| Material | Eg (eV) |
|---|---|
| Ir2Ga9 | 0 |
| (Al0.11Ga0.89)2O3 | 4.88 |
| Ga2Se0.6Te2.4 | 1.2 |
| Ga3Zr | 0 |
| PuGa3 | 0 |
| Ga0.917In0.083As0.079Sb0.921 | 0.62 |